CsInSn2S6
Bandgap: 2.47 eV

CsCl
Bandgap: 8.3 eV

Cs3Sb1.7Bi0.3Cl9
Bandgap: 2.85 eV

Cs2MgSn3Se8
Bandgap: 1.92 eV

CsEuAsS3
Bandgap: 2.0 eV

CsLiMoO4
Bandgap: 4.2 eV

CsCdCl3
Bandgap: 4.75 eV

CsF
Bandgap: 9.9 eV

CsTl0.9Cl3
Bandgap: 2.5 eV

CsCu5S3
Bandgap: 1.41 eV